Take the band gap of BaSr2Sc2Cu2S2O5 to be 3.21 eV.

LaCoAsO is metallic, so its band gap is 0 eV.

C5H6IN3O2's band gap is about 2.53 eV.

The conduction band of PrO2 lies approximately 2.0 eV above its valence band.

BiOBr0.125I0.875 and Ag2Mo3Te3O16 have band gaps of 1.75 and 2.85 eV, respectively.

Lanthanum vanadite (LaVO3) is known to have a band gap of 1.1 eV.

Europium orthoniobate is characterized by a band gap of about 4.73 eV.

V2PO5 is a narrow-gap material. Its band gap is 0.48 eV.

What is the band gap of Na2H3C3N3O4? It is 5.06 eV.